Laboratory data

formula & method & ordered moment [μB] \\
\hline
Cr2GaN (P63/mmc, powder, for Cr, 6 K) & experiment & 1.6 \\
CeAuSb2 (P4/nmm, give or take 0.2, the amplitude of a sinusoidal spin-density wave, at 2 K, by neutron diffraction, on a single crystal, for Ce) & experiment & 1.8 \\
La2TiCoO6 (P21/c, powder, for Co, 1.5 K) & experiment & 2.9 \\
GdFe3 (R-3m, polycrystal, for Fe, 2 K) & experiment & 1.8 \\
TbSb (Fm-3m, powder, for Tb) & experiment & 8.2 \\
BaFe2S2.76Se0.20 (Cmcm, for Fe, 6 K) & experiment & 1.3 \\